What is the band gap of LiGa₂Rh? It has none, as it is a metal.

The accepted value for the band gap of Zn0.9Mn0.1Ga2Se4 is around 2.34 eV.

Consider CuGa₃S₅, which has a band gap of 2.4 eV.

GaTe0.6Se0.4 (E_g = 1.78 eV) is a semiconductor.